{"formula": "LuFeO3 (P63cm, for Fe, 6 K)", "source": "experimental", "ordered moment [μB]": 2.8}